Measured properties

## Ti5Ge3 (P63/mcm, polycrystal, 1170 K): Solubility limit of Nb replacing Ti in hexagonal Ti5Ge3 at 1170 K, in at.% of all atoms (37.5 at.% is 3 of every 5 Ti atoms replaced)
Lab-measured results
value: 37.5 at.% Nb